[lab-measured] Na2Li5Sn4 (R-3m): unit cell = a = 4.72 Å, c = 71.78 Å, 21.0 Å³ per atom
[lab-measured] FeHO2 (Pnma, 295 K): unit cell = a = 9.96 Å, b = 3.02 Å, c = 4.61 Å
[lab-measured] Li6PS5Cl (F-43m, powder, cubic argyrodite): unit cell = a = 9.86 Å
[lab-measured] U2CuAs2H24O24 (P4/nnc): unit cell = a = 7.18 Å, c = 20.86 Å, 10.1 Å³ per atom
[lab-measured] CeIr3 (R-3m, rhombohedral PuNi3-type, hexagonal setting): unit cell = a = 5.29 Å, c = 26.21 Å
[lab-measured] EuNiGe3 (I4mm, powder, BaNiSn3-type tetragonal, 300 K): unit cell = a = 4.34 Å, c = 9.88 Å
[lab-measured] CSNO2F3 (P21/c, 163 K): unit cell = 14.2 Å³ per atom
[lab-measured] Dy2Au2In (P4/mbm): unit cell = a = 7.84 Å
[lab-measured] DyRh6Ge4 (P-6m2): unit cell = c = 3.8 Å
[lab-measured] Cs2PdCl4 (C2/m): unit cell = a = 22.53 Å, b = 11.02 Å, c = 7.3 Å
[lab-measured] La2MnFeO6 (R-3c): unit cell = a = 5.53 Å, c = 13.45 Å
[lab-measured] Li2TeMoO6 (P21/c, 293 K): unit cell = 12.2 Å³ per atom
[lab-measured] OsCl2O (Immm): unit cell = b = 3.7 Å
[lab-measured] NbF4 (I4/mmm, 293 K): unit cell = a = 4.09 Å, c = 8.14 Å
[lab-measured] C3H9O2NCl (P1, 100 K): unit cell = 9.1 Å³ per atom
[lab-measured] Co3O4 (Fd-3m, powder): unit cell = a = 8.09 Å